Table 9. Bandgap of some solids
Material	$E_g$ (eV)
FeTe₂	0.92
Te₂P₂O₉	4.3
GaTe	1.66
CuTeCl	1.4
Cd0.9716Zn0.0284Te	1.53
CaTe	4.1
K₂TeI₆	1.38
Hg0.8Cd0.2Te	0.17
Bi1.1Sb0.9Te2S	0.36
MnTe	1.3